Experimental results

CsPbCl3 (Pnma, powder) | experimental | unit cell b = 11.256 Å
Y2Mn2O7 (Fd-3m, powder) | experimental | unit cell a = 9.901 Å